Some typical values of the band gap are 3.26 eV for Li₂CdSnS₄ and 1.51 eV for Cd0.9766Zn0.0234Te.